Values from experiment

FeCO3 (R-3c, 298.15 K) was studied experimentally, and its formation enthalpy equals -762 kJ/mol.
As measured, Sm2O3 (C2/m, powder, 298 K) is found to have a formation enthalpy of -1820 kJ/mol.
As measured, SnO (P4/nmm, 298 K) is found to have a formation enthalpy of -285.8 kJ/mol.
Li2ZrO3 (C2/c, 298.15 K) was studied experimentally, and its formation enthalpy equals -1777 kJ/mol.
In0.4Pb0.6 (Fm-3m, 315 K) was studied experimentally, and its formation enthalpy equals 1.171 kJ/mol.
AgNO2 (Imm2, at 298 K) was studied experimentally, and its formation enthalpy equals -45.2 kJ/mol.
As measured, Li3AlN2 (Ia-3, 298 K) is found to have a formation enthalpy of -568 kJ/mol.
As measured, MgAl2Cu (Cmcm) is found to have a formation enthalpy of -63.22 kJ/mol.
LaI3 (Cmcm, 298.15 K) was studied experimentally, and its formation enthalpy equals -673.9 kJ/mol.
Ag8SiTe6 (F-43m) was studied experimentally, and its formation enthalpy equals -229.4 kJ/mol.
Gd2O3 (C2/m, powder, 298.15 K) was studied experimentally, and its formation enthalpy equals -1820 kJ/mol.
TiC (Fm-3m, give or take 0.093, at 298 K) was studied experimentally, and its formation enthalpy equals -186 kJ/mol.
As measured, BaMoO4 (I41/a, powder, scheelite, tetragonal, 298.15 K) is found to have a formation enthalpy of -1548 kJ/mol.
As measured, Na2S (Fm-3m, 298 K) is found to have a formation enthalpy of -366.2 kJ/mol.
As measured, Mg3Sb2 (P-3m1, 298 K) is found to have a formation enthalpy of -240 kJ/mol.
As measured, TiC (Fm-3m, 298 K) is found to have a formation enthalpy of -186 kJ/mol.